Laboratory data

Researchers measured HoMn6Ge5.8Ga0.2 (P6/mmm) and found that its unit cell is a = 5.208 Å, c = 8.142 Å.
When C4SeO2 (Pnnm) is measured, the unit cell is a = 4.155 Å, b = 8.943 Å, c = 11.601 Å, 15.39 Å³ per atom.
Researchers measured CeRh3Si2 (Imma, orthorhombic ErRh3Si2 type, 293 K) and found that its unit cell is a = 7.133 Å, b = 9.734 Å, c = 5.604 Å.
Researchers measured Nb2SnC (P63/mmc) and found that its unit cell is a = 3.241 Å, c = 13.802 Å.
When Ni0.2475Co0.2475Fe0.2475Cr0.2475Pd0.01 (Fm-3m, fcc solid solution, 300 K) is measured, the unit cell is a = 3.577 Å.
Researchers measured Cs3Sb2Br9 (P-3m1, powder, trigonal layered halide perovskite) and found that its unit cell is a = 7.896 Å, c = 9.699 Å.
When MnTiO3 (R-3, ceramic, ilmenite, hexagonal setting, 300 K) is measured, the unit cell is a = 5.136 Å, c = 14.279 Å.
When ScPtSn (P-62c) is measured, the unit cell is a = 7.384 Å, c = 7.295 Å.
When Nb1.5V1.5Ir (Pm-3n) is measured, the unit cell is a = 4.973 Å.
Researchers measured Dy3Mn3Ga2Si (P-62m) and found that its unit cell is a = 6.968 Å, c = 4.254 Å, 19.87 Å³ per atom.
When Cs2TeMo3O12 (P63, 293 K) is measured, the unit cell is a = 7.404 Å, c = 12.205 Å, 16.10 Å³ per atom.
Researchers measured VO2 (P21/c, monoclinic M1 (low-temperature insulating), 300 K) and found that its unit cell is a = 5.764 Å, b = 4.539 Å, c = 5.393 Å.
When MoSi2 (I4/mmm) is measured, the unit cell is c = 7.855 Å.
Researchers measured NdCoAsO (P4/nmm, powder, tetragonal ZrCuSiAs type, 300 K) and found that its unit cell is a = 3.984 Å, c = 8.333 Å.
Researchers measured LaGe (Cmcm) and found that its unit cell is a = 4.559 Å, b = 13.766 Å, c = 6.745 Å, 26.46 Å³ per atom.
When Cs2Mo3O10 (C2/c, powder, monoclinic, 295 K) is measured, the unit cell is a = 14.472 Å, b = 8.404 Å, c = 9.464 Å.